Reported measurements

formula & method & value [J/(mol K)] \\
\hline
GeTe (R3m): Entropy gained when rhombohedral (R3m) GeTe turns into the cubic rocksalt phase on heating: high end of the range 0.9 to 3.1 J/(mol K) found for samples of differing stoichiometry & experiment & 3.1 \\